Bi4O7 is a semiconductor whose bandgap is about 1.82 eV. NpRh3 is a metallic conductor, and has no bandgap.